What is the gap of RbSnAsS5? It is about 2.07 eV.

Sr0.5Rb0.5BiO3 has a gap of 0 eV. It is a metal.

Another example is RbMoO3(IO3), with a gap of 3.1 eV.

What is the gap of Rb2Ag2GeSe4? It is 1.83 eV.